What is the bandgap of NaCu₅S₃? It is approximately 0.49 eV. The bandgap of CuInS0.8Se1.2 is about 1.09 eV. K₂Cu₂Sn₂Se₆ is a semiconductor with a bandgap of around 1.04 eV. YbCu₂Si₂ is a metal, with no bandgap. Going from KZrCuSe₃ to Ba(CuSe)₂, the bandgap rises from 0.9 eV to 1.63 eV.